| Material | Band gap (eV) |
|---|---|
| Pb2Ti4O9F2 | 3.0 |
| aluminium orthophosphate (AlPO4) | 8.1 |
| Ba2Cd(BO2)6 | 4.59 |
| strontium pyrovanadate | 2.97 |